Sc is metallic, so its gap is 0 eV. $E_g$(Sr₂ScO₃F) = 5.38 eV. ScAs is a metallic conductor, and has no gap. Tl₃SbS₃ and ZrIrSb have gaps of 1.8 and 1.9 eV, respectively. What is the gap of CuSbPbS1.5Se1.5? It is 1.06 eV. Cs₃Sb₂Br₉ is characterized by a gap of 2.36 eV. Cu₃SbSe₃ possesses a gap of 0.95 eV. Cs3Bi1.34Sb0.66Br9 is a semiconductor whose gap is 2.49 eV. La₃Sb₄Au₃ is known to have a gap of 0.15 eV.